| Compound | $E_g$ (eV) |
|---|---|
| MgNb2O6 | 4.2 |
| Mg(ScS2)2 | 3.0 |
| Mg | 0 |
| AgMg | 0 |